Reported measurements

Re3B (Cmcm, 298 K) | measured | standard entropy 110 J/(mol K)
MgF2 (P42/mnm, 298.15 K) | measured | standard entropy 57.21 J/(mol K)
CoO (Fm-3m, 298.15 K) | measured | standard entropy 53 J/(mol K)
TlI (Cmcm, 298.15 K) | measured | standard entropy 128 J/(mol K)
NaBF4 (Cmcm, 298.15 K) | measured | standard entropy 145.3 J/(mol K)
KBH4 (Fm-3m, powder, 298.15 K) | measured | standard entropy 106.3 J/(mol K)
AgTl3Te2 (P21/c, 298 K) | measured | standard entropy 342.1 J/(mol K)
Hg2Cl2 (I4/mmm, 295 K) | measured | standard entropy 192.5 J/(mol K)
TlCuS2 (I-42d, 298 K) | measured | standard entropy 172.7 J/(mol K)
LiFeO2 (Fm-3m, 298.15 K) | measured | standard entropy 75.32 J/(mol K)
Sb (R-3m, 298.15 K) | measured | standard entropy 45.7 J/(mol K)
Al(OH)3 (P21/c, 298.15 K) | measured | standard entropy 68.44 J/(mol K)
MgCO3 (R-3c, 298.15 K) | measured | standard entropy 65.1 J/(mol K)
DyCl3 (C2/m, 298.15 K) | measured | standard entropy 175.4 J/(mol K)
Al2O3 (R-3c, 298.15 K) | measured | standard entropy 50.9 J/(mol K)
Mg2SiO4 (Pnma, olivine, 298 K) | measured | standard entropy 94.08 J/(mol K)
TaC (Fm-3m, 298 K) | measured | standard entropy 42.28 J/(mol K)